Measured properties

composition & method & transition pressure [GPa] \\
\hline
VO2 (P21/c, to an isostructural monoclinic phase, M1′, at room temperature, by Raman spectroscopy and x-ray diffraction, on a single crystal) & experiment & 13.9 \\
P (Cmce, roughly, to the rhombohedral A7 structure, at room temperature, by X-ray diffraction, on a powder) & experiment & 5 \\
TiClO (Pmmn, to a monoclinic P2₁/m phase, with traces from 7 GPa, at room temperature, by x-ray diffraction, on a powder) & experiment & 15.4 \\
ThGeO4 (I41/a, roughly, to a monoclinic structure of the fergusonite type, at room temperature, by x-ray diffraction under pressure, on a powder) & experiment & 26 \\
Cs4PbBr6 (R-3c) & experiment & 3 \\
InSe (R3m, roughly, to a metallic phase of NaCl type, by x-ray diffraction and reflectivity) & experiment & 10 \\
VSe2 (P-3m1, to a monoclinic phase, at room temperature, by x-ray diffraction, on a powder) & experiment & 15.5 \\